Band gap
- Fe₃Se₄: 0 eV
- GeS0.63Se0.37: 1.42 eV
- KHfCuSe₃: 1.3 eV
- CuSe₂Cl: 1.45 eV
- Ga0.85In0.15Se: 1.89 eV
- Ba₂GaSe₄: 1.63 eV
- ReSeS: 1.39 eV
- TmMo₆Se₈: 0 eV
- Ag0.5Ga0.5Ge0.5Se2: 1.86 eV
- PbBi₂Se₄: 0.32 eV